The bandgap is 0 eV for UPt2, 0 eV for UTl3, 0 eV for As4U3, 0 eV for UIrGa, 2.3 eV for UO3 and 0 eV for UIr.